Measured properties

Fe4Bi2O9 (Pbam) by measurement -> bulk modulus 74 GPa
Na3P (P63/mmc, powder, hexagonal Na3As-type, 300 K) by measurement -> bulk modulus 26.5 GPa
SrMnO3 (P63/mmc, 4-layer polytype, powder) by measurement -> bulk modulus 136 GPa
PrRu4P12 (Im-3, give or take 12, at room temperature, by x-ray diffraction under pressure, on a powder) by measurement -> bulk modulus 207 GPa
HgTe (F-43m) by measurement -> bulk modulus 42.3 GPa
HfNbZrTi (Im-3m, bcc solid solution) by measurement -> bulk modulus 88.3 GPa
Bi (R-3m, 4.2 K) by measurement -> bulk modulus 34.23 GPa
ZnCO3 (R-3c) by measurement -> bulk modulus 124 GPa
TaC (Fm-3m) by measurement -> bulk modulus 344 GPa
NaAl(SiO3)2 (C2/c) by measurement -> bulk modulus 143 GPa
Fe0.943O (Fm-3m) by measurement -> bulk modulus 153 GPa
TbFeO3 (Pnma, powder, orthorhombic perovskite) by measurement -> bulk modulus 181 GPa
Mg2SiO4 (Imma, polycrystal, 295 K) by measurement -> bulk modulus 170.2 GPa
FeSi (P213, B20) by measurement -> bulk modulus 176 GPa
PdSn4 (Ccce, powder) by measurement -> bulk modulus 89 GPa
Mg0.8Fe0.2O (Fm-3m, cubic B1 (rocksalt), high-spin, 300 K) by measurement -> bulk modulus 158 GPa
PbMoO4 (I41/a, scheelite) by measurement -> bulk modulus 64 GPa
MnO (Fm-3m) by measurement -> bulk modulus 154 GPa
EuGe3Ir (I4mm, powder) by measurement -> bulk modulus 101.4 GPa
Mo0.947Ti0.046C0.006 (Im-3m, 295 K) by measurement -> bulk modulus 254 GPa
Fe (Im-3m) by measurement -> bulk modulus 168 GPa
ErH3 (P-3c1) by measurement -> bulk modulus 77 GPa
AlNi3 (Pm-3m) by measurement -> bulk modulus 173.9 GPa
LiF (Fm-3m, B1 (rock salt)) by measurement -> bulk modulus 64.3 GPa